| compound | unit cell, experimental |
|---|---|
| H9C3NCl (P-1, 293 K) | 9.35 Å³ per atom |
| C16H14IN3O2 (P1, 293 K) | a = 4.119 Å, b = 7.3 Å, c = 13.126 Å |
| RbAgUSe3 (Cmcm, 153 K) | b = 14.919 Å |
| CuNiSb2 (P-3m1) | a = 4.051 Å, c = 5.138 Å, 18.26 Å³ per atom |
| KGdF4 (Fm-3m) | a = 5.808 Å |
| PbI2 (P-3m1, powder) | a = 4.561 Å, c = 6.985 Å |
| LuPaO4 (Fm-3m) | a = 5.322 Å |
| C7H9F3NO (P-1, 105 K) | 8.96 Å³ per atom |
| Co1.48MnGa1.52 (F-43m) | a = 5.823 Å |
| Eu3GeO (Pnma, 100 K) | a = 7.045 Å, b = 9.963 Å, c = 7.045 Å |
| TbMnO3 (Pnma, 295 K) | b = 7.402 Å |
| NaAlSi2O6 (C2/c, 259 K) | 10.05 Å³ per atom |